CaSnN₂ (E_g = 2.3 eV) is a semiconductor. Take the band gap of Sm₂Ti₂S₂O₅ to be 2.0 eV.